Fe2TiO5
Gap: 2.2 eV

LiMgP0.83V0.17O4
Gap: 3.9 eV

AgGaO2 (β)
Gap: 2.18 eV

Li2W2O7
Gap: 4.03 eV

CoTiO3
Gap: 2.25 eV

TiOF2
Gap: 2.97 eV